Table 5. Band gap of some solids
Material	E_g (eV)
Sn2SbS1.8Se0.2I3	1.6
CsMgI3	4.8
CaI2	6.0
Pb0.1Cd0.9I2	2.96
CsIO2F2	4.5
AgBiI4	1.72
CuH3C4IN	2.28
CsGeI3	1.6
NaI	5.9
HgI	2.37